Some typical values of the forbidden gap are 2.77 eV for Ce3Cl(SiS4)2, 2.55 eV for Gd2S3, 3.66 eV for Li2BaGeS4, 2.23 eV for LiCu3TiS4, 3.1 eV for SrCuSF and 2.6 eV for S.